Consider Zn0.1Cd0.9Te0.1S0.9, which has a bandgap of around 2.16 eV. The valence and conduction bands of K2Cd3Te4 are separated by around 2.26 eV. Nb3Te4 has no bandgap: it is a metal. For Si2Sb2Te5, the bandgap is 0.62 eV. Europium telluride (EuTe) has a 2.0 eV bandgap. Ta3Pd3Te14 has no bandgap: it is a metal. The conduction band of K2ZnTe2 lies approximately 3.0 eV above its valence band. What is the bandgap of Nb3Te? It has none, as it is a metal. For lead telluride (PbTe), $E_g$ = 0.31 eV. ZnS0.5Te0.5 is known to have a bandgap of 2.36 eV.